How wide is the band gap in B4.3C? It's approximately 2.09 eV. C₂RhU₂ is a metallic conductor, and has no band gap. For PrPt₂B₂C, the band gap is zero. C₂₂H₁₄ (P-1) is a semiconductor. Its band gap is approximately 1.78 eV. CH₆BF₄N₃ possesses a band gap of 6.42 eV. Ytterbium nickel borocarbide has a band gap of 0 eV. It is a metal. For Mo₃C₂, the band gap is zero. C₈H₂₂N₂O₂₀ exhibits a band gap of about 4.01 eV. Gd₂CCl₂ possesses a band gap of 0.39 eV. The band gap of boron carbide is 2.09 eV.